Consider Cs₂PtI₆, which has a band gap of about 1.3 eV. For CsGeI₃, E_g = 1.6 eV.